Table 5. Band gap of some solids
Material	Eg (eV)
sodium molybdate (Na2MoO4)	4.57
NaK3Sn3Se8	2.2
Na2Zn2S3	3.6
sodium fluoride	11.5